Some typical values of the bandgap are 4.02 eV for Ca₂Sb₂O₇, 4.4 eV for CaTa₄O₁₁, 3.9 eV for Ca2.5Sr0.5Ti2O7, 0.64 eV for Ca₅In₂Sb₆, 0.84 eV for Ca₆SiGeO₂, 4.96 eV for Ca₂Si₅N₈, 2.01 eV for Ca₅As₂(NH)₂, 4.91 eV for CaAlSiN₃, 3.6 eV for Ba₂CaWO₆ and 2.8 eV for CaMg1.42Zn0.58N2.